How wide is the band gap in SnSe2? It's around 1.0 eV.

Pb0.85Sn0.15Te has a 0.11 eV band gap.

Li2SnTeO6 exhibits a band gap of about 4.0 eV.

What is the band gap of Pd2Sn? It has none, as it is a metal.